Experiments find that C13H6Cl2N3O2 (P21/c, 293 K) has a unit cell of 12.4 Å³ per atom.

Experiment gives Pb0.40Sn0.60Te (Fm-3m) a unit cell of a = 6.36 Å.

Experiments find that CrHO2 (Pnma, powder) has a unit cell of c = 4.49 Å.

Experiment gives BaHo2PdO5 (P4/mbm) a unit cell of a = 6.52 Å, c = 5.86 Å, 13.8 Å³ per atom.

Experiment gives CeCuAl3 (I4mm) a unit cell of a = 4.25 Å, c = 10.64 Å.

Experiments find that MnBiSe2Br (Pnma) has a unit cell of a = 9.99 Å, b = 4.03 Å, c = 12.93 Å.

Experiment gives Mo5Si3 (I4/mcm) a unit cell of a = 9.64 Å, c = 4.91 Å.

Experiments find that BaP2H12C5Cl2O11 (C2/m, 120 K) has a unit cell of 11.5 Å³ per atom.